Nb3Ga (Pm-3n, roughly) was studied experimentally, and its superconducting temperature equals 20 K.
UCo (I213) was studied experimentally, and its superconducting temperature equals 1.7 K.
As measured, ThPt2B2C (I4/mmm, at the onset, by electrical resistance and magnetisation, on a polycrystal) is found to have a superconducting temperature of 6.5 K.
As measured, NbRuSi (Ima2, by magnetic susceptibility, on a polycrystal) is found to have a superconducting temperature of 3.1 K.
Ba5In4Bi5 (P4nc, roughly, by resistivity, magnetisation and heat capacity, on a single crystal) was studied experimentally, and its superconducting temperature equals 4.1 K.
YPd2Sn (Fm-3m) was studied experimentally, and its superconducting temperature equals 4.9 K.
Al2Mo3C (P4132, at the onset, by electrical resistivity, on a polycrystal) was studied experimentally, and its superconducting temperature equals 9.2 K.
Sn (I41/amd) was studied experimentally, and its superconducting temperature equals 3.7 K.
LaRu2As2 (I4/mmm, the onset of the transition, by magnetic susceptibility, on a polycrystal) was studied experimentally, and its superconducting temperature equals 7 K.
As measured, Th7Co3 (P63mc, from susceptibility, heat capacity and resistivity) is found to have a superconducting temperature of 1.8 K.
As measured, LaFePO (P4/nmm, perhaps with a few percent of oxygen vacancies, by heat capacity, on a single crystal) is found to have a superconducting temperature of 5.8 K.
Ge5Ir3La2 (Ibam, by resistivity, susceptibility and heat capacity, on a polycrystal) was studied experimentally, and its superconducting temperature equals 1.8 K.